$E_g$(LiZnP) = 2.04 eV. ZnP₂ (P41212)'s band gap is around 2.21 eV. Cd0.9766Zn0.0234Te possesses a band gap of 1.51 eV. ZnF₂ is an insulator whose band gap is 7.0 eV. YbZnSn has a band gap of 0 eV. It is a metal. It takes around 2.6 eV to lift an electron across the band gap of K₃Rb₃Zn₄Sn₃Se₁₃. The band gap in K₂ZnSn₂Se₆ amounts to approximately 1.71 eV. ZnMoO₄ exhibits a band gap of around 3.22 eV. The conduction band of CsZnHoTe₃ lies about 2.12 eV above its valence band. The band gap of Na₂ZnSn₂S₆ is around 2.71 eV.